Band-gap energy
- Na2ZnSn2S6: 2.71 eV
- LaTmS3: 1.6 eV
- hafnium(IV) sulfide: 1.96 eV
- Bi2Te1.5S1.5: 0.2 eV